For Li2BaGeSe4, $E_g$ = 2.4 eV.

Take the energy gap of KPAuSe3 to be around 1.93 eV.

TlInGe2Se6 is a semiconductor with an energy gap of 2.38 eV.

Consider mercury indium selenide, which has an energy gap of about 1.45 eV.